Table 7. Band-gap energy of some solids
Material	E_g (eV)
Cu2.09Zn1.06Ge0.95Se4	1.31
CuSCN	3.5